Cd0.277Hg0.723Te is known to have a band gap of approximately 0.2 eV.

The band gap of HgS is about 2.0 eV.

PbHg3Ti4O12 and Hg3Te2Cl2 have band gaps of 2.12 and 2.63 eV, respectively.

YHg3 has a band gap of 0 eV. It is a metal.

What is the band gap of Hg0.316Cd0.684Se? It is approximately 1.03 eV.

Another example is HfS1.36Se0.64, with a band gap of approximately 1.66 eV.

The band gap of HfOsP is 0 eV, as it is metallic.

HfOs2 is a metallic conductor, and has no band gap.

KHfCuS3 possesses a band gap of 1.7 eV.